Cu2PbO2
Energy gap: 1.7 eV

PbTl2
Energy gap: 0 eV

PbBiO2Cl
Energy gap: 2.55 eV

Pb7Sb8S19
Energy gap: 1.4 eV